Table 1. Forbidden gap of some solids
Material	$E_g$ (eV)
CrBe12	0
BeAu	0
Bi2GaNbO7	2.75
BaBiBS4	2.34
bismuth sulphide (Bi2S3)	1.3
BiOBr0.375I0.625	1.76
bismuth sulfoiodide (BiSI)	1.63
Bi1.5Sb0.5YO4Cl	2.1
U3Bi4Ni3	0.1
bismuth telluride	0.15